Ce2Sn5 is a metal, with no band gap.

Cerium fluorosulfide has a band gap of 2.08 eV.

CeRh is a metallic conductor, and has no band gap.

The band gap of CeSbSe2O (0.6 eV) is narrower than that of Cs2NaY0.997Ce0.003Br6 (6.16 eV).

CeTiGe is metallic, so its band gap is 0 eV.